Band gap
- KSbS₂: 1.67 eV
- GaS: 2.5 eV
- Li₄CdGe₂S₇: 3.6 eV
- SnS0.34Se1.66: 1.41 eV
- AgAlS₂: 3.13 eV
- SnS1.88Se0.12: 2.01 eV